Ca₅In₂Sb₆ is characterized by a band gap of 0.64 eV. The conduction band of Ca₃Ti₂O₇ lies around 3.94 eV above its valence band. Consider CaTa₂O₆, which has a band gap of 4.0 eV. For Ca₅(PO₄)₂(SiO₄), the band gap is approximately 5.16 eV. CaSb₂ has a band gap of 0 eV. It is a metal. Ca₂Ge₇O₁₆ has a band gap of 5.5 eV.